Some typical values of the band gap are 0 eV for LaSe, 0 eV for Nb2Se3, 1.35 eV for In2Se3 (R3m), 3.0 eV for BaCuSeF, 0.27 eV for Bi2Se3 and 0 eV for CuCr2Se4.